Band-gap energy
- Ba₈Al₂IrO₁₄: 0.7 eV
- barium zirconium oxide: 5.3 eV